Measured properties

[measured] AgCSN (C2/c, 293 K): unit cell = 18.00 Å³ per atom
[measured] Sr(BO2)2 (Pbcn): unit cell = c = 6.589 Å
[measured] LiZnVF6 (P42/mnm): unit cell = a = 4.655 Å
[measured] LaCuSeO (P4/nmm): unit cell = a = 4.066 Å, c = 8.812 Å
[measured] VH16C6S2Cl2O (P21/c, 150 K): unit cell = 11.56 Å³ per atom
[measured] GaSeBr7 (Pc, 208 K): unit cell = 33.69 Å³ per atom
[measured] RuSe2 (Pa-3): unit cell = a = 5.935 Å, 17.42 Å³ per atom
[measured] CoP4O11 (P21/c): unit cell = 12.88 Å³ per atom
[measured] SrCrSnP3O12 (R-3): unit cell = a = 8.351 Å, c = 22.87 Å, 12.79 Å³ per atom
[measured] TbVO3 (Pnma, 295 K): unit cell = a = 5.607 Å, b = 7.604 Å, c = 5.321 Å
[measured] K2Cr2O7 (P-1, 296 K): unit cell = 16.49 Å³ per atom
[measured] Bi2Te (P-3m1, powder, 295 K): unit cell = a = 4.469 Å, c = 17.922 Å